The forbidden gap is 1.65 eV for KTbSe4, 0 eV for Tb2Mo3Si4, 0 eV for Tc3Mo and 0 eV for Mo0.5Tc0.5.